Band gap
- La5Ti2AgS5O7: 2.2 eV
- Gd2TiZnO6: 3.8 eV
- YTiO3: 1.0 eV
- TiRh: 0 eV
- Rb1.54Cu0.77Ti7.23O16: 2.35 eV
- Sm2Ti2O7: 3.5 eV
- CaLa2Ti3O10: 3.4 eV
- Rb2TiCu2S4: 2.19 eV
- IrTi: 0 eV
- TiAl3: 0 eV